caesium antimony iodide (Cs3Sb2I9)
Band gap: 2.04 eV

Cs3Bi1.2Sb0.8Br9
Band gap: 2.47 eV

CsZnErTe3
Band gap: 2.12 eV

CsPbBr1.8Cl1.2
Band gap: 2.53 eV

SrCsFe4As4
Band gap: 0 eV

Cs2Sn2IBr5
Band gap: 1.71 eV